For Hg₃AsS₄Cl, the band gap is around 2.41 eV.

The band gap in NaSnAs amounts to approximately 0.65 eV.

Uranium monoarsenide (UAs) has no band gap: it is a metal.

Iron diarsenide possesses a band gap of about 0.2 eV.

Eg(cobalt diarsenide (CoAs₂)) = 0.35 eV.

Eg(argon (Ar)) = 14.2 eV.